AgAsS₂ (Eg = 2.08 eV) is a semiconductor. Zinc monoarsenide (ZnAs) possesses a band gap of about 0.9 eV. How wide is the band gap in Pb₁₄As₆S₂₃? It's about 1.38 eV. As0.41P0.59 is characterized by a band gap of about 0.19 eV.